Eg(BaAu₂S₂) = 2.49 eV. BaAl₂O₄ possesses a gap of around 5.8 eV. What is the gap of Ba₂Cd₂Cu₂S₅? It is 2.21 eV. How wide is the gap in CuBaSiTe₃? It's 1.65 eV.